Experimental results

As measured, NaZr2P3O12 (R-3c) is found to have a unit cell of a = 8.804 Å, c = 22.759 Å, 14.15 Å³ per atom.
Ag2SrGeS4 (I-42m, tetragonal Ag2BaGeS4 type, 300 K) was studied experimentally, and its unit cell equals a = 6.834 Å, c = 7.647 Å.
As measured, Th3B2C3 (P2/m) is found to have a unit cell of c = 9.146 Å.
As measured, H6C6NClO2 (P21/m, 293 K) is found to have a unit cell of 11.04 Å³ per atom.
As measured, Mo3Se4 (R-3) is found to have a unit cell of a = 9.545 Å, c = 11.21 Å, 21.06 Å³ per atom.
As measured, Sr4Mn2CoO9 (P321) is found to have a unit cell of a = 9.585 Å, c = 7.827 Å, 12.97 Å³ per atom.
ZrCuGeAs (P4/nmm) was studied experimentally, and its unit cell equals a = 3.716 Å, c = 9.564 Å.
C4H8N3O3S (P-1, 296 K) was studied experimentally, and its unit cell equals 9.47 Å³ per atom.